{"formula": "FeSi (P213, polycrystal): Spontaneous ferromagnetic moment per Ru atom, extrapolated to zero field and 0 K, when 10% of the Fe in FeSi is replaced by Ru (Fe0.9Ru0.1Si)", "source": "experimental", "value [muB per Ru atom]": 0.06}